Laboratory data

- Sr3Fe2Cu2Se2O5 (I4/mmm, powder, for Fe, 2 K): ordered moment (measured) 3.6 μB
- CaCr2O4 (Pnma, powder, for Cr, 1.5 K): ordered moment (measured) 2.88 μB
- Nd2Ru2O7 (Fd-3m, powder, pyrochlore, for Ru): ordered moment (measured) 1.18 μB
- Sr3Fe2O5Br2 (I4/mmm, powder, for Fe, 2 K): ordered moment (measured) 4.07 μB